It takes 0.7 eV to lift an electron across the bandgap of GeTe. Consider CuTeCl, which has a bandgap of 1.4 eV. For Mg3Pb3TeP2O14, E_g = 4.96 eV. SbTeI exhibits a bandgap of 1.28 eV. With a bandgap of about 2.32 eV, Zn0.88Mn0.12Te is a semiconductor. NdTe2 is a narrow-gap material with a bandgap of about 0.48 eV. AuIn5Te8 is a semiconductor with a bandgap of 0.77 eV. TeI (α) is a semiconductor whose bandgap is around 1.32 eV. RuTe2 is a narrow-gap material. Its bandgap is approximately 0.25 eV. E_g(GeSbBiTe4) = 0.2 eV.